compound, source, value [wt.% C]
V5Si3 (P63/mcm): Carbon content that stabilises hexagonal (P63/mcm) V5Si3 in place of the tetragonal (I4/mcm) form found without carbon; this is the lower end of the reported range of 0.1 to 0.2 wt.% C, experimental, 0.1